Reported measurements

formula & method & unit cell \\
\hline
Mn1.06Al0.86Zr0.02C0.06 (P4/mmm) & experiment & c = 3.6 Å \\
K3ErV2O8 (P-3m1, 293 K) & experiment & a = 5.88 Å, c = 7.6 Å, 16.3 Å³ per atom \\
Bi1.2Sb0.8S3 (Pnma) & experiment & c = 11.21 Å \\
Nb (Im-3m) & experiment & a = 3.3 Å, 18.0 Å³ per atom \\
H4C6IClO (P21/c, 200 K) & experiment & 14.1 Å³ per atom \\
SrSnPt (Pnma) & experiment & a = 7.64 Å, b = 4.71 Å, c = 8 Å, 24.0 Å³ per atom \\
KNaSi2O5 (P21/c) & experiment & 14.5 Å³ per atom \\
ZrRh0.707In (P-62m) & experiment & a = 7.42 Å, c = 3.36 Å \\
Ti2InN (P63/mmc, powder) & experiment & a = 3.07 Å, c = 13.97 Å \\
Cd3P2 (Pn-3m) & experiment & a = 6.06 Å, 22.3 Å³ per atom \\
Mn9Al2Si8H8O32 (P-1) & experiment & 10.4 Å³ per atom \\
LiFe(MoO4)2 (P-1, powder, 40 K) & experiment & a = 6.75 Å, b = 7.2 Å, c = 7.17 Å \\
CsCu5S3 (P-421c) & experiment & a = 13.06 Å, c = 7.89 Å, 18.7 Å³ per atom \\
BaMgC2O6 (R32) & experiment & a = 5.02 Å, c = 16.77 Å, 12.2 Å³ per atom \\
K2TiGe3O9 (P-3c1) & experiment & a = 11.92 Å, c = 10.02 Å, 13.7 Å³ per atom \\
Ba3SrSi8N8O8 (P1, 300 K) & experiment & 13.4 Å³ per atom \\
ThGa2 (I41/amd) & experiment & a = 4.25 Å, c = 14.7 Å, 22.1 Å³ per atom \\
YbRh1.24Co0.76Si2 (I4/mmm) & experiment & a = 3.96 Å, c = 9.79 Å \\
CeSI (Pbca) & experiment & a = 14.42 Å, b = 7.35 Å, c = 7.06 Å \\
CoTe(PbO3)2 (P21/c, powder, 5 K) & experiment & b = 5.64 Å \\
NbCo2 (Fd-3m, powder, 293 K) & experiment & a = 6.78 Å \\
Zr0.701Ti0.299 (P6/mmm) & experiment & a = 4.93 Å, c = 3.05 Å \\
La2In8Rh (P4/mmm, 293 K) & experiment & a = 4.7 Å, c = 12.34 Å, 24.8 Å³ per atom \\
C3H6As4O3 (P-1, 295 K) & experiment & 13.3 Å³ per atom \\